CuZn has a bandgap of 0 eV. It is a metal.

The conduction band of CsCu₂Br₃ lies about 3.89 eV above its valence band.

KCu₄S₃ is a metallic conductor, and has no bandgap.

KMnCuTe₂ possesses a bandgap of 0.95 eV.